Experimental results

HfS2 (P-3m1, 295 K): Rate at which the natural logarithm of the room-temperature resistivity of semiconducting 1T-HfS2 falls with pressure, -d ln(rho)/dP, from 1 to 18 GPa (positive = resistivity decreases); ascribed to gap narrowing, with carrier density and mobility not separated by measurement -> value 0.66 1/GPa
MgB2 (P6/mmm, powder, 295 K): In-plane linear compressibility, -(1/a) da/dP (positive means a shrinks under hydrostatic pressure), from a fit to room-temperature data up to about 12 GPa by measurement -> value 0.0016 1/GPa
Zr2InC (P63/mmc, powder): Initial slope of the relative lattice constant c/c0 (along [0001]) with quasi-hydrostatic pressure, not uniaxial stress, at room temperature: linear term of the fit c/c0 = 1 - 0.0025 P + 1.7e-5 P^2 (P in GPa, up to 52 GPa); negative means c shrinks under compression by measurement -> value -0.0025 1/GPa
C (P63/mmc, in the basal plane): Logarithmic pressure derivative d ln m*/dP of the in-plane cyclotron mass of the majority holes in semimetallic graphite (field along c), hydrostatic pressure 0 to 1.4 GPa; positive means heavier under compression (0.034 m_e at zero pressure, 0.045 m_e at 1.4 GPa); uncertainty 0.06 per GPa by measurement -> value 0.2 1/GPa